The band gap of FePSe3 is around 1.3 eV. Take the band gap of BaCd2P2 to be about 1.46 eV. What is the band gap of KBiP2S6? It is approximately 2.3 eV. The valence and conduction bands of FePS are separated by 0.25 eV.